Table 4. Band gap of some solids
Material	$E_g$ (eV)
SrFe₄Sb₁₂	0
FeP₄	0.32
KBiFe₂O₅	1.6
BaFe₂Se₃	0.25